What is the bandgap of CuH₃C₄IN? It is approximately 2.28 eV.

Going from Cu₃TiO₄ to CuAl0.5Ga0.5Se2, the bandgap rises from 2.15 eV to 2.21 eV.

For Na₃CuSnSe₄, the bandgap is about 2.07 eV.